Laboratory data

- Al2MgO4 (Fd-3m): static permittivity (measured) 7.99
- Li2MgTiO4 (Fm-3m): static permittivity (measured) 17.25